For CeRh2Si2, the band gap is zero.

Bi4Rh is metallic, so its band gap is 0 eV.

CeRh3B2 has a band gap of 0 eV. It is a metal.

Zr4Rh2O is a metal (E_g = 0 eV).

The band gap of CeRh2 is 0 eV, as it is metallic.

MoRh2 is a metallic conductor, and has no band gap.